Cs3Bi1.34Sb0.66Br9 is a semiconductor with a band gap of about 2.49 eV. Consider CsPbBr1.2Cl1.8, which has a band gap of 2.65 eV. Consider CsCu5S3, which has a band gap of about 1.41 eV. Cs2PtCl6 has a 2.16 eV band gap.